K0.3MoO3
Band-gap energy: 0.15 eV

DyV2BiO8
Band-gap energy: 2.66 eV

TmVO4
Band-gap energy: 3.7 eV

LuVO4
Band-gap energy: 3.8 eV

Zn(OH)F
Band-gap energy: 3.6 eV

Fe10Ti10O35
Band-gap energy: 2.5 eV

ThO2
Band-gap energy: 5.75 eV

Cs2LiVO4
Band-gap energy: 3.7 eV

Sr3Sc2Cu2Se2O5
Band-gap energy: 2.9 eV

CuYO2
Band-gap energy: 3.5 eV